compound, source, cohesive energy [eV per atom]
"InSb (F-43m, with the zero-point energy taken out)", experimental, 2.8